The band gap of B2Ir3La is 0 eV, as it is metallic. What is the band gap of LaO? It has none, as it is a metal. The accepted value for the band gap of LaTmS3 is about 1.6 eV. LaPt5 is a metallic conductor, and has no band gap.